Table 6. Gap of some solids
Material	Eg (eV)
yttrium gallium garnet	6.6
YPd₂Pb	0
B₄Ru₄Y	0
yttrium disilicide (YSi₂)	0
Ba₂YInTe₅	1.36
Y₃Si₅N₉O	4.0
Tl₃Y	0
yttrium aluminium borate	7.5
KY(WO₄)₂	4.3
yttrium niobate (YNbO₄)	4.4